Energy gap
- Hg3AsSe4Br: 2.1 eV
- EuAgSeF: 2.11 eV
- PbS0.5Se0.5: 0.33 eV
- SnSe0.87S0.1I0.03: 0.93 eV
- GePb4Se5: 0.35 eV
- Cu2ZnSn0.8Si0.2Se4: 1.3 eV
- Gd1.05Sc0.95Se3: 1.2 eV
- HfS1.36Se0.64: 1.66 eV
- Sn2SbSe2I3: 1.22 eV
- Cu3SbSe3: 0.95 eV